The band gap is 0 eV for W5SiB2, 0 eV for LaPd2Si2, 4.1 eV for K3Ta3Si2O13 and 0 eV for LaRu3Si2.